The valence and conduction bands of U₃Bi₄Ni₃ are separated by 0.1 eV.

URhIn₅ is a metallic conductor, and has no band gap.

Metallic uranium is metallic, so its band gap is 0 eV.

What is the band gap of UCoGa? It has none, as it is a metal.

For UIr₃, the band gap is zero.

UPt₄Au has a band gap of 0 eV. It is a metal.